Consider Li₃Ge₃Se₆, which has a band gap of 2.08 eV.

Ba3Sn0.87Bi2.13Se8 possesses a band gap of around 0.79 eV.

The conduction band of Zn0.33Cd0.67Se lies 1.99 eV above its valence band.

What is the band gap of Ta₂Se? It has none, as it is a metal.

Sr₃GeOSe₄'s band gap is about 3.52 eV.

$E_g$(scandium(III) selenide (Sc₂Se₃)) = 2.13 eV.